Reported measurements

[lab-measured] KBe2BO3F2 (R-3c, powder, 295 K): Mean linear compression coefficient of the c axis, -(dc/c0)/dP, under hydrostatic (not uniaxial) pressure from ambient to 10 GPa; positive means c shrinks. Average of the R-3c and R32 forms, which agree within error: value = 1.9 1e-2 1/GPa
[lab-measured] InN (P63mc, film): Slope of the electronic dielectric constant of the wurtzite phase with hydrostatic pressure, d(eps_inf)/dP (negative: falls on compression): value = -8.8 1e-2 1/GPa